K2TiCu2S4 exhibits a band gap of about 2.04 eV.

CuFeS2 exhibits a band gap of 0.53 eV.

BaGdCuSe3 is a semiconductor whose band gap is around 1.96 eV.

EuCuBi is a metallic conductor, and has no band gap.

The band gap in CuPb13Sb7S24 amounts to 1.44 eV.

KCuCe2S6 has a band gap of around 1.8 eV.

CuAuSe4 is known to have a band gap of about 0.52 eV.

CuTe2 has no band gap: it is a metal.

The band gap is 1.94 eV in SrNdCuS3, against 1.21 eV in CuIn3Se5.